How wide is the band gap in LiLaSiS4? It's approximately 3.71 eV. ZrRhSi has a band gap of 0 eV. It is a metal. Zr2Si is a metal ($E_g$ = 0 eV). For CrSi, the band gap is zero. ReSi is metallic, so its band gap is 0 eV. With a band gap of around 3.6 eV, Y4S3(Si2O7) is a wide-gap material.